Values from experiment

composition, source, unit cell
"RhF4 (Fdd2, powder)", lab-measured, a = 9.05 Å
"Zn(RhO2)2 (Fd-3m, film)", lab-measured, a = 8.489 Å
"PrNi5Sn (P63/mmc, powder, 1.5 K)", lab-measured, "a = 4.909 Å, c = 19.743 Å"
"PbS (Fm-3m, 150 K)", lab-measured, "a = 5.918 Å, 25.91 Å³ per atom"
LiEu2IrO6 (P21/c), lab-measured, 11.73 Å³ per atom
"RbH (Fm-3m, 298 K)", lab-measured, "a = 6.026 Å, 27.35 Å³ per atom"
"NdLi0.44Sn2 (Cmcm, 200 K)", lab-measured, "a = 4.491 Å, b = 17.384 Å, c = 4.408 Å"
Zn4CdS5 (F-43m), lab-measured, a = 5.49 Å
"TlTbP2Se6 (P21, powder, 293 K)", lab-measured, b = 7.547 Å
"CuH5C5N2ClO3 (C2/c, 293 K)", lab-measured, 11.11 Å³ per atom
"Co0.91Cu0.09 (Fm-3m, fcc (alpha Co) solid solution)", lab-measured, a = 3.557 Å
CaZrSi2O7 (C2), lab-measured, c = 4.686 Å